Measured properties

## In2O3 (Ia-3, film): Distance from Mo substituting for In in In2O3 (about 1% of cations) to its nearest shell of six In atoms, unchanged from the host's In-In distance of 3.36 Å
Lab-measured results
value: 3.36 A